$E_g$(SbF3) = 4.3 eV.

The forbidden gap of KCa2Fe4As4F2 is 0 eV, as it is metallic.

CsPbCO3F has a 4.15 eV forbidden gap.

NH4Be2BO3F2 has a forbidden gap of approximately 8.12 eV.